Eg(CdAlInS4) = 3.2 eV.

Cadmium ferrite is a semiconductor. Its band gap is 2.3 eV.

Consider Al2CdSe4, which has a band gap of 2.95 eV.

For copper cadmium tin sulphide, Eg = 1.38 eV.

Rb2CdP2Se6 is a semiconductor. Its band gap is around 2.58 eV.

Cd4SiSe6 is characterized by a band gap of 1.95 eV.

Consider cadmium iodide (CdI2), which has a band gap of 3.5 eV.

KAgCdS2 exhibits a band gap of approximately 1.92 eV.

The band gap is 4.1 eV in caesium cadmium bromide, against 1.39 eV in CdTl2SnSe4.